SrIn2O4
Band-gap energy: 3.6 eV

Zn2Te3O8
Band-gap energy: 3.75 eV

AgLu(MoO4)2
Band-gap energy: 3.08 eV

CsB3O5
Band-gap energy: 7.42 eV

Ca12Al14O33
Band-gap energy: 7.0 eV

Sr2MgSi2O7
Band-gap energy: 7.0 eV

PbSeO3
Band-gap energy: 3.17 eV

Mg3Pb3TeP2O14
Band-gap energy: 4.96 eV

CrNbO4
Band-gap energy: 2.39 eV

BiCuSO
Band-gap energy: 1.07 eV